Rb3Sb (E_g = 1.0 eV) is a semiconductor. Bi2Rb is a metal, with no energy gap. RbI is characterized by an energy gap of approximately 6.1 eV. Rb6Ta4S25 is a semiconductor with an energy gap of around 2.35 eV.